The forbidden gap of Ba₂Sb₂O₂S₃ is 2.78 eV.

The conduction band of CuNbO₃ (monoclinic) lies 2.0 eV above its valence band.

Al₄SiO₈ is an insulator with a forbidden gap of 7.7 eV.

It takes about 2.6 eV to lift an electron across the forbidden gap of RbPb₂Nb₃O₁₀.